The accepted value for the band gap of Tl₆SI₄ is 2.04 eV. The band gap of Pb3.0SBr2.6I1.5 is about 2.33 eV.